For Ba2TbBiO6, the bandgap is approximately 0.92 eV. BiZn2VO6 exhibits a bandgap of about 2.4 eV.